Some typical values of the band gap are 0 eV for Ag5Cd8, 4.77 eV for K2Cd(SeO3)2, 3.59 eV for cadmium telluromolybdate (CdMoTeO6) and 1.99 eV for ZnCd2Se3.